The band gap of SrLaCuS3 is 1.86 eV.

Cu2.95SbSe4 has a band gap of around 0.29 eV.

It takes approximately 2.08 eV to lift an electron across the band gap of CuGaSSe.

CuCl (Eg = 3.4 eV) is a wide-gap material.